Task: give the experimental result for ErCuSi (P63/mmc, powder, for Er).
Answer: ordered moment 9.1 μB

Task: give the experimental result for MnSbRu2 (Fm-3m, for Mn).
Answer: ordered moment 4.4 μB

Q: What ordered moment has been measured for CsVBr3 (P63/mmc, at a low temperature, by neutron scattering, for V)?
A: 1.87 μB.

Task: give the experimental result for CePt3Si (P4mm, tetragonal noncentrosymmetric, for Ce).
Answer: ordered moment 0.17 μB

Q: What ordered moment has been measured for DyMnSi (Pnma, give or take 0.2, at 2 K, by neutron diffraction, on a powder, for Dy)?
A: 9.1 μB.

Task: give the experimental result for Ti(FeGe)6 (P6/mmm, powder, for Fe, 2 K).
Answer: ordered moment 1.68 μB

Q: What ordered moment has been measured for CeC2 (I4/mmm, powder, for Ce, 5 K)?
A: 1.74 μB.

Task: give the experimental result for LaTiO3 (Pnma, powder, orthorhombic perovskite, GdFeO3-type, for Ti).
Answer: ordered moment 0.57 μB

Q: What ordered moment has been measured for Ce2Ge5Rh3 (Ibam, at 1.6 K, by neutron diffraction, on a polycrystal, for Ce)?
A: 0.31 μB.

Q: What ordered moment has been measured for Mn3SnN (Pm-3m, powder, for Mn, 250 K)?
A: 2.5 μB.

Q: What ordered moment has been measured for Mn2FeMoO6 (R3, powder, for Fe, 10 K)?
A: 3.4 μB.

Q: What ordered moment has been measured for CeCrGe3 (P63/mmc, at 10 K, by neutron diffraction, on a powder, for Cr)?
A: 1.1 μB.

Q: What ordered moment has been measured for PuSb (Fm-3m, for Pu)?
A: 0.75 μB.

Task: give the experimental result for HoNi2B2C (I4/mmm, powder, for Ho, 1.7 K).
Answer: ordered moment 8.62 μB

Task: give the experimental result for Li2CuO2 (Immm, with the whole moment ascribed to copper, at 1.5 K, by neutron diffraction, on a powder, for Cu).
Answer: ordered moment 0.96 μB

Q: What ordered moment has been measured for CeRhSi3 (I4mm, tetragonal BaNiSn3 type, for Ce)?
A: 0.12 μB.

Q: What ordered moment has been measured for Fe0.85Co0.15Pt (P4/mmm, 22 nm, L1_0 ordered, for Co, 300 K)?
A: 1.46 μB.

Q: What ordered moment has been measured for NiO (Fm-3m, powder, rhombohedrally distorted rocksalt, antiferromagnetic, for Ni, 7.7 K)?
A: 1.9 μB.

Q: What ordered moment has been measured for Y2NiMnO6 (P21/c, powder, for Ni, 10 K)?
A: 1.77 μB.

Q: What ordered moment has been measured for CrF2 (P21/c, powder, monoclinic distorted rutile, for Cr)?
A: 3.6 μB.

Q: What ordered moment has been measured for SmCoPO (P4/nmm, powder, layered RMXO-type oxide, for Co)?
A: 0.225 μB.

Task: give the experimental result for Nd(MnGe)2 (I4/mmm, for Nd, 2 K).
Answer: ordered moment 2.3 μB

Task: give the experimental result for KCuF3 (I4/mcm, for Cu).
Answer: ordered moment 0.49 μB

Q: What ordered moment has been measured for NaUO3 (Pnma, powder, for U)?
A: 0.2 μB.

Task: give the experimental result for La2Co3 (Cmce, powder, for Co, along c).
Answer: ordered moment 0.85 μB

Task: give the experimental result for Na4FeO4 (P-1, powder, for Fe, 2 K).
Answer: ordered moment 3.36 μB

Q: What ordered moment has been measured for ErMn6Sn6 (P6/mmm, hexagonal MgFe6Ge6-type, for Er, 4.2 K)?
A: 8.9 μB.

Q: What ordered moment has been measured for CuWO4 (P-1, triclinic cuproscheelite, for Cu)?
A: 0.67 μB.

Q: What ordered moment has been measured for Ca2CoSi2O7 (P-421m, melilite (averaged tetragonal structure), for Co, 2 K)?
A: 3.1 μB.

Task: give the experimental result for YFe9.5Mo2.5 (I4/mmm, for Fe, 6 K).
Answer: ordered moment 1 μB

Q: What ordered moment has been measured for NiO (Fm-3m, for Ni, 300 K)?
A: 2.2 μB.

Task: give the experimental result for Sr2Fe3Se2O3 (Pbam, powder, for Fe, 2 K).
Answer: ordered moment 3.3 μB